AgInS2 (chalcopyrite) and KAgCdS2 have band gaps of 1.9 and 1.92 eV, respectively. K2Ag2SnS4 (E_g = 2.66 eV) is a semiconductor. Cs2AgF4 is a semiconductor. Its band gap is 2.2 eV. The band gap in CsAgSe4 amounts to approximately 1.63 eV. It takes 1.4 eV to lift an electron across the band gap of AgGa0.5In0.5Se2. What is the band gap of Ag5Cd8? It has none, as it is a metal. What is the band gap of Ba3In2Ag2Se2O5? It is 1.44 eV. Silver antimony disulfide possesses a band gap of 1.72 eV. With a band gap of 3.13 eV, silver thioaluminate (AgAlS2) is a wide-gap material.